It takes 1.9 eV to lift an electron across the band gap of Sm4Se3O4. With a band gap of 3.52 eV, Sr3GeOSe4 is a wide-gap material. For Al2Se3, Eg = 3.1 eV. What is the band gap of Cu3NbS3.2Se0.8? It is 2.43 eV. How wide is the band gap in Bi2Se3? It's approximately 0.27 eV. The band gap of SnS1.62Se0.38 is 1.79 eV. CsHgSbSe3 is known to have a band gap of 1.65 eV. SnS0.8Se1.2 has a band gap of about 1.53 eV. The conduction band of Cu2.03Zn1.04Ge0.66Si0.31Se4 lies 1.47 eV above its valence band. Rb3AuP2Se8 is known to have a band gap of 2.22 eV.